The band-gap energy is 0.47 eV for In0.91Ga0.09As, 3.02 eV for CsGaSnS₄, 0 eV for PuGa₃, 0.58 eV for Ga0.878In0.122As0.113Sb0.887, 3.8 eV for Sr₂GaNbO₆ and 0 eV for CoGa₃.